Reported measurements

## AlPO4 (P3221, in the basal plane)
Experimental results
static permittivity: 4.55

## LuCrO3 (Pnma, polycrystal)
Experimental results
static permittivity: 20

## SmScO3 (Pnma, orthorhombic perovskite, along a, 300 K)
Experimental results
static permittivity: 19.9

## BaSr4Ta4O15 (P-3m1)
Experimental results
static permittivity: 31.4

## LiTaO3 (R3c, along c, 296 K)
Experimental results
static permittivity: 43.1

## AlP (F-43m)
Experimental results
static permittivity: 9.8

## Sr2CoSi2O7 (P-421m, along c)
Experimental results
static permittivity: 6.87

## CoO (Fm-3m, 298 K)
Experimental results
static permittivity: 12.9

## C10H8 (P21/c, least principal value, 295 K)
Experimental results
static permittivity: 2.25

## NaZrTiBiO6 (R3c, 295 K)
Experimental results
static permittivity: 274

## GdScO3 (Pnma)
Experimental results
static permittivity: 23.8

## Ba2HoNbCe0.018O6.04 (Fm-3m, 97% dense)
Experimental results
static permittivity: 38

## BaTi4O9 (Pmmn, polycrystal)
Experimental results
static permittivity: 37.3

## MgZrNb2O8 (P2/c)
Experimental results
static permittivity: 26

## Te (P3221, along c)
Experimental results
static permittivity: 43

## LiAl(SiO3)2 (C2/c, along c)
Experimental results
static permittivity: 11.12

## Na2CO3 (C2/m, 291 K)
Experimental results
static permittivity: 8.75

## MgF2 (P42/mnm, in the basal plane, at 300 K, by the method of substitution, on a single crystal)
Experimental results
static permittivity: 5.5

## Nb2Cu3O8 (P-1, polycrystal, 95% dense)
Experimental results
static permittivity: 15.1

## NiO (R-3m, 295 K)
Experimental results
static permittivity: 11.9

## CaTa4O11 (P6322, along c)
Experimental results
static permittivity: 52.3

## Y2MnCoO6 (P21/c, polycrystal)
Experimental results
static permittivity: 16

## Ga2O3 (C2/m, monoclinic beta, along c)
Experimental results
static permittivity: 12.35

## Li0.05Ti0.02Ni0.93O (Fm-3m, doped, cubic, 300 K)
Experimental results
static permittivity: 10

## LaScO3 (Pnma, film, orthorhombic perovskite)
Experimental results
static permittivity: 26

## BaTiO3 (P4mm, in the basal plane, 298 K)
Experimental results
static permittivity: 4400

## Mg0.94Fe0.06O (Fm-3m, rocksalt solid solution, 295 K)
Experimental results
static permittivity: 10.8

## K2MoO4 (C2/m, at room temperature, by microwave dielectric resonance, on a polycrystal)
Experimental results
static permittivity: 6.37

## YAl3(BO3)4 (R32, in the basal plane, 295 K)
Experimental results
static permittivity: 11.7

## CsPbBr3 (Pnma)
Experimental results
static permittivity: 20.5

## Li4GeO4 (Cmcm, powder)
Experimental results
static permittivity: 6.99

## Ba3Ta2ZnO9 (P-3m1, polycrystal)
Experimental results
static permittivity: 28